CdGaInS₄
Band-gap energy: 2.58 eV

LiIn(IO₃)₄
Band-gap energy: 4.27 eV

Na₃In₂P₃
Band-gap energy: 1.27 eV

In0.7Ga0.3As
Band-gap energy: 0.58 eV